The forbidden gap is 2.8 eV for beryllium telluride, 4.9 eV for BeGeN₂, 0 eV for RuBe₂, 3.64 eV for Zn0.59Be0.41Se, 0 eV for Nb₂Be₁₇ and 0 eV for Nb₃Be.